| Compound | E_g (eV) |
|---|---|
| Pr4Se3O4 | 1.87 |
| Nb2Se3 | 0 |